Cu3LiSn2O6 is a semiconductor whose band gap is 2.2 eV. CeIrSn is a metallic conductor, and has no band gap. SnS1.76Se0.24 and Na2Ga2SnS6 have band gaps of 1.95 and 2.29 eV, respectively. The band gap of tin(IV) sulfide is 2.2 eV. Consider Ga4SnSe7, which has a band gap of about 2.55 eV.